Reported measurements

Experiments find that CaSe (Fm-3m, at an unstated temperature) has a smallest direct gap of 4.9 eV.
Experiments find that GeS0.63Se0.37 (Pnma, room-temperature absorption) has a smallest direct gap of 1.4 eV.
Experiments find that CdO (Fm-3m, film, optical absorption edge against carrier density, 295 K) has a smallest direct gap of 2.2 eV.
Experiment gives YN (Fm-3m, powder, optical absorption edge) a smallest direct gap of 1.4 eV.
Experiment gives Si (Cmcm, optical absorption) a smallest direct gap of 1.5 eV.
Experiments find that PrN (Fm-3m, optical absorption edge) has a smallest direct gap of 1.0 eV.
Experiments find that CaTi4(CuO4)3 (Im-3, powder, optical absorption at room temperature) has a smallest direct gap of 2.2 eV.
Experiments find that Na2PdC2 (P-3m1, powder, diffuse reflectance) has a smallest direct gap of 2.1 eV.